| Material | E_g (eV) |
|---|---|
| Ho₂O₃ | 5.3 |
| Ho(FeGe)₂ | 0 |